Band gap
- Ba2YGaTe5: 1.08 eV
- Y3GaO6: 5.49 eV
- B4Ru4Y: 0 eV
- YTiO3: 1.0 eV
- AgY: 0 eV
- CsYSiS4: 3.8 eV